Reported measurements

C4H8O5N2 (P21/c, 215 K) was studied experimentally, and its unit cell equals 9.17 Å³ per atom.

BiSBr0.651Cl0.349 (Pnma) was studied experimentally, and its unit cell equals a = 8.055 Å, b = 4.04 Å, c = 9.852 Å.

ZrN (Fm-3m) was studied experimentally, and its unit cell equals a = 4.57 Å.

As measured, TbZrSb (I4/mmm, powder) is found to have a unit cell of c = 16.38 Å.

As measured, LiTl (Pm-3m) is found to have a unit cell of a = 3.438 Å, 20.32 Å³ per atom.

Cr0.89Al0.11N (Fm-3m, film) was studied experimentally, and its unit cell equals a = 4.168 Å.

C26H12S8 (P-1, 113 K) was studied experimentally, and its unit cell equals a = 6.033 Å, b = 13.627 Å, c = 15.26 Å.

Ca3VN3 (Cmcm) was studied experimentally, and its unit cell equals a = 8.536 Å, b = 10.377 Å, c = 5.064 Å, 16.02 Å³ per atom.

WO3 (P21/c, film, 120 nm) was studied experimentally, and its unit cell equals b = 7.544 Å.

As measured, UIrAl (P-62m, 295 K) is found to have a unit cell of a = 6.958 Å.

Ti0.51Fe0.48V0.01 (Pm-3m, B2 (CsCl type)) was studied experimentally, and its unit cell equals a = 2.988 Å.

TaAgF6 (P42/mcm) was studied experimentally, and its unit cell equals a = 4.995 Å, c = 9.605 Å, 14.98 Å³ per atom.

As measured, Cs2Re3Se4I3 (P21/c) is found to have a unit cell of 34.08 Å³ per atom.

As measured, CuTe2I (P21/c, 293 K) is found to have a unit cell of a = 8.665 Å, b = 4.914 Å, c = 16.496 Å.

C8H5NiS3Se2 (P21, 293 K) was studied experimentally, and its unit cell equals 14.97 Å³ per atom.

Ni0.481Fe2.514O4 (Fd-3m, 295 K) was studied experimentally, and its unit cell equals a = 8.369 Å.

As measured, TbCuZnAs2 (P-3m1) is found to have a unit cell of a = 4.113 Å, c = 6.704 Å.

MgV2O5 (Cmcm) was studied experimentally, and its unit cell equals b = 9.97 Å.

ThO2 (Fm-3m) was studied experimentally, and its unit cell equals a = 5.6 Å, 14.63 Å³ per atom.

As measured, CePt3B0.8Si0.2 (P4mm, tetragonal CePt3B type) is found to have a unit cell of a = 4.025 Å, c = 5.14 Å.

TaSbO4 (Pnna) was studied experimentally, and its unit cell equals a = 5.542 Å, b = 11.78 Å, c = 4.916 Å, 13.37 Å³ per atom.

C19H14F6N2 (P-1, 90 K) was studied experimentally, and its unit cell equals 10.38 Å³ per atom.

Ni3Se4 (C2/m) was studied experimentally, and its unit cell equals 16.79 Å³ per atom.

Ti1.026Al0.922Fe0.052 (P4/mmm) was studied experimentally, and its unit cell equals c = 4.072 Å.

As measured, Fe0.9Co0.1Se (P4/nmm) is found to have a unit cell of a = 3.764 Å, c = 5.504 Å.

NbGa3 (I4/mmm) was studied experimentally, and its unit cell equals a = 3.79 Å, c = 8.74 Å, 15.69 Å³ per atom.

As measured, PrOs4Sb12 (Im-3) is found to have a unit cell of a = 9.299 Å.

As measured, CaCuGe (Pna21) is found to have a unit cell of a = 21.36 Å, b = 7.54 Å, c = 4.35 Å, 19.46 Å³ per atom.

SrPrFeRuO6 (Pnma, 300 K) was studied experimentally, and its unit cell equals b = 7.839 Å.

As measured, KTbMo2O8 (Pbcn, 100 K) is found to have a unit cell of a = 5.083 Å, b = 18.127 Å, c = 7.987 Å, 15.33 Å³ per atom.

Li1.2Ni0.2Co0.08Mn0.52O2 (R-3m, powder, layered alpha-NaFeO2 type with Li2MnO3-like ordering, hexagonal setting) was studied experimentally, and its unit cell equals a = 2.861 Å, c = 14.296 Å.

NdS (Fm-3m) was studied experimentally, and its unit cell equals a = 5.69 Å, 23.03 Å³ per atom.